Some typical values of the band gap are 2.2 eV for ZnRh2O4, 0 eV for EuRhIn, 0 eV for RhTa, 0 eV for YbRh2Si2, 0 eV for CeBRh3, 0 eV for LaRh2, 0 eV for Rh, 0 eV for PrRh2Si2, 1.9 eV for CuRhO2 and 0 eV for PdRhO2.